Gap
- AgIn2: 0 eV
- Pb10Ag3Sb11S28: 1.39 eV
- La5Ti2AgS5O7: 2.2 eV
- AgCNO: 4.0 eV
- CuAgZnSnS4: 1.4 eV
- Rb2Ag2GeSe4: 1.83 eV